formula	unit cell (experimental)
La2LiRuO6 (P21/c, powder, 300 K)	a = 5.556 Å, b = 5.598 Å